The energy gap is 2.07 eV for RbPbPSe4 and 1.35 eV for InSb2Se4Br.